Laboratory data

## CaSi2 (R-3m, 773 K): Enthalpy change when metastable tetragonal CaSi2 (alpha-ThSi2 type, I41/amd) reverts to rhombohedral CaSi2 (R-3m) at 500 degC and ambient pressure: H(R-3m) minus H(I41/amd), per mole of CaSi2. Negative means heat is released, so the rhombohedral form lies lower
Lab-measured results
value: -4.2 kcal/mol

## HBO2 (Pnma, orthorhombic (III) to monoclinic (II), 298.15 K): HBO2(c,III) -> HBO2(c,II)
Lab-measured results
value: -1.3 kcal/mol

## HfC (Fm-3m): Regular-solution interaction parameter W for mixing Zr and Hf on the metal sublattice of rock-salt (Hf,Zr)C, with mixing energy W x(1-x) per mole of metal atoms (positive means mixing is endothermic; uncertainty 0.3 kcal/mol), from Zr/Hf activity ratios near 2500 K
Lab-measured results
value: 1.9 kcal/mol

## InAs (F-43m): Regular-solution interaction parameter Omega of zinc-blende (In,Ga)As, where the mixing enthalpy from InAs and GaAs per mole of formula units is Omega x(1-x) at Ga fraction x; positive means mixing is endothermic. Indirect estimate from the measured phase diagram, the lowest of three quoted
Lab-measured results
value: 1.65 kcal/mol

## BeO (P42/mnm, powder, 2380 K): Enthalpy of the transition between wurtzite (alpha) and tetragonal P42/mnm (beta) BeO near 2107 °C, per mole of BeO (56 ± 10 cal/g); positive means the tetragonal phase lies above wurtzite
Lab-measured results
value: 1.3 kcal/mol

## GeO2 (P3121, 298 K): Enthalpy of transition at 298 K from hexagonal (quartz-type) GeO2 to tetragonal rutile-type GeO2 (P42/mnm, the undistorted ambient-pressure parent of the CaCl2-type Pnnm form), per mole of GeO2: H(rutile-type) minus H(quartz-type), negative meaning that the rutile-type form lies lower; uncertainty 0.34 kcal/mol
Lab-measured results
value: -6.08 kcal/mol

## InAs (F-43m): Regular-solution interaction parameter Omega of zinc-blende (In,Ga)As, where the mixing enthalpy from InAs and GaAs per mole of formula units is Omega x(1-x) at Ga fraction x; positive means mixing is endothermic. Indirect estimate from the measured phase diagram, the highest of three quoted
Lab-measured results
value: 3 kcal/mol

## GaSb (F-43m): Regular-solution interaction parameter Omega for In replacing Ga in zinc-blende Ga(1-x)In(x)Sb, with mixing enthalpy = Omega x(1-x) per mole of formula units relative to GaSb and InSb; positive means mixing costs energy. Indirect estimate from the measured solidus and liquidus, the higher of two quoted values
Lab-measured results
value: 1.9 kcal/mol